- Ba2N (R-3m, powder, 295 K): Lattice constant a (hexagonal axes, in the layers) of R-3m Ba2N compressed to 1.0 GPa at room temperature, with no pressure medium: value (measured) 3.9908 A
- GaAs (F-43m, film): Average Ga-Bi nearest-neighbour bond length around isolated Bi atoms on As sites in dilute GaAs1-xBix: value (measured) 2.627 A
- Se (R-3m, powder, 295 K): Lattice constant a (hexagonal axes) of beta-Po-type Se at a pressure of 94 GPa: value (measured) 3.8687 A
- CoSb3 (Im-3, 293 K): Cubic lattice constant compressed by a pressure of 19.6 GPa at 293 K, down from 9.0206 A at 0.1 GPa in the same run (a second neon loading gave 8.6092 A at 19.6 GPa): value (measured) 8.5753 A
- LaAlO3 (Pm-3m): Lattice constant a of cubic LaAlO3 compressed to a hydrostatic pressure of 15.35 GPa: value (measured) 3.7099 A
- CoSi (P213): Nearest-neighbour Co-Si bond length in CoSi with 10% of Si replaced by Ge (2.33 A in undoped CoSi): value (measured) 2.34 A
- CrPS4 (C2/m, powder, 4 K): Lattice constant b (along the Cr chains) of the conventional monoclinic chemical cell at 4 K, in the A-type antiferromagnetic state (ferromagnetic layers alternating in sign along c); the value itself, not a change. b grows on cooling from the paramagnet at 60 K: value (measured) 7.256 A
- MnHO2 (P21/c, (Pnma setting): Lattice constant b (Pnma setting, the short axis along the octahedral chains) of MnOOH in the Pnma groutite structure instead of P21/c manganite; absolute value, not a change: value (measured) 2.871 A
- SiO2 (P3221): Distance between Si atoms of corner-sharing tetrahedra in alpha-quartz under 61.4 kbar of hydrostatic compression; it shrinks nearly linearly from 3.0585 A at 1 atm: value (measured) 2.9575 A
- NbAs (I41md, powder, 295 K): Lattice constant a of tetragonal NbAs under a pressure of 26 GPa at room temperature, down from 3.453 A at 0.47 GPa: value (measured) 3.366 A
- LaVO3 (Pnma, film, 295 K): Length of the Pbnm b axis, inclined about 45° to the film plane, under about -0.5% (compressive) biaxial strain in a pseudocubic (001) plane that is Pbnm (110); 5.553 Å in the unstrained bulk: value (measured) 5.551 A
- Sn4Au (Ccce): Measured lattice constant b (in the layer plane) of AuSn4 described in the Aea2 structure (space group 41, layers stacked along c); the value itself, not a change from Ccce: value (measured) 6.5162 A